Laboratory data

KNp3Cl4O7 (Pna21, 100 K) | lab-measured | unit cell a = 19.49 Å, b = 11.295 Å, c = 5.654 Å, 20.74 Å³ per atom
EuZrS3 (Pnma, 296 K) | lab-measured | unit cell a = 8.465 Å, b = 3.808 Å, c = 13.823 Å, 22.28 Å³ per atom
Cs3HSe2O8 (P21/m) | lab-measured | unit cell 18.88 Å³ per atom
DyGe2Pt (Immm) | lab-measured | unit cell a = 4.29 Å, b = 8.716 Å, c = 16.37 Å, 19.13 Å³ per atom
YNi4B (P6/mmm) | lab-measured | unit cell c = 6.942 Å
Mn2O3 (Ia-3) | lab-measured | unit cell a = 9.43 Å, 10.48 Å³ per atom
CaZrSi2O7 (C2) | lab-measured | unit cell 12.38 Å³ per atom
KReO4 (I41) | lab-measured | unit cell a = 5.661 Å, c = 12.611 Å, 16.84 Å³ per atom
CoF2 (P42/mnm) | lab-measured | unit cell a = 4.695 Å, c = 3.18 Å, 11.68 Å³ per atom
Sr6Cu3N5 (P42mc) | lab-measured | unit cell a = 8.657 Å, c = 7.334 Å, 19.63 Å³ per atom
NbCl4 (C2/m, powder) | lab-measured | unit cell b = 6.838 Å
NbH2 (Fm-3m, 300 K) | lab-measured | unit cell a = 4.53 Å